CeOs₄P₁₂
Band gap: 0.3 eV

CePtAl₃
Band gap: 0 eV

CeCo₃B₂
Band gap: 0 eV

Ce₂O₃
Band gap: 2.4 eV

Cs2SnCl2.57Br3.43
Band gap: 3.51 eV

Hg₃Te₂Cl₂
Band gap: 2.63 eV